Experimental results

formula & method & bulk modulus [GPa] \\
\hline
MgSiO3 (P21/c, powder) & experiment & 108.5 \\
Ir0.4Os0.6 (P63/mmc) & experiment & 403 \\
Si3N4 (Fd-3m, ceramic, cubic spinel (gamma)) & experiment & 303.4 \\
Rb2TeBr6 (Fm-3m, powder) & experiment & 15.25 \\
Ba2N (R-3m, powder) & experiment & 21 \\
Ir (Fm-3m, powder) & experiment & 326 \\
La2Sn2O7 (Fd-3m, powder) & experiment & 188.9 \\
HfGeO4 (I41/a, powder) & experiment & 242 \\
KClO4 (Pnma, powder, orthorhombic) & experiment & 20.7 \\
V15Ta (Im-3m) & experiment & 178 \\
Ba2FeReO6 (Fm-3m, powder, 295 K) & experiment & 152 \\
LiFeO2 (Fm-3m, powder, disordered rock salt, 300 K) & experiment & 152.8 \\